RbBiS2 is known to have a forbidden gap of about 1.36 eV.

KBi3S5 exhibits a forbidden gap of approximately 1.26 eV.

The forbidden gap of Ho2S3 is 2.58 eV.

Rb2Hg6S7 is known to have a forbidden gap of 1.55 eV.